Measured properties

Researchers measured Tb2Ti2O7 (Fd-3m, roughly) and found that its melting point is 2130 K.

When Sr2TaAlO6 (Fm-3m) is measured, the melting point is 2181 K.

When NiSb (P63/mmc) is measured, the melting point is 1432 K.

When CsOH (Fm-3m) is measured, the melting point is 612 K.

When HfNi (Pm-3m) is measured, the melting point is 1803 K.

When WB2 (P63/mmc) is measured, the melting point is 2673 K.

When KHF2 (Fm-3m) is measured, the melting point is 512 K.

Researchers measured LiNH2 (I-4) and found that its melting point is 646 K.